Cs2WO1.3Cl4.7
Energy gap: 1.35 eV

CsCl
Energy gap: 8.3 eV